Some typical values of the band gap are 3.48 eV for Cd(SbO₃)₂ and 1.94 eV for Er₂Ti₂S₂O₅.